Zr(WO4)2 (P213, 0 K) was studied experimentally, and its elastic constant C11 equals 161.8 GPa.
As measured, ZnAu (Pm-3m) is found to have an elastic constant C11 of 141.8 GPa.
As measured, Mn2Fe3 (Fm-3m, 293 K) is found to have an elastic constant C11 of 170 GPa.
As measured, GeS (Pnma) is found to have an elastic constant C11 of 69 GPa.